Cs3Bi0.8Sb1.2Br9 has a band gap of 2.45 eV. PbSb is metallic, so its band gap is 0 eV. Tantalum diantimonide is a metal (Eg = 0 eV). For chromium antimony trisulfide (CrSbS₃), Eg = 0.9 eV. With a band gap of 0.7 eV, Sr₃AlSb₃ is a semiconductor. HgSb₄S₈ is a semiconductor. Its band gap is 1.68 eV. Ca6Sb0.94Bi1.06N2 and cesium silver antimony bromide have band gaps of 1.1 and 1.64 eV, respectively. RuSbTe exhibits a band gap of 0.5 eV. SbTa₃ is metallic, so its band gap is 0 eV.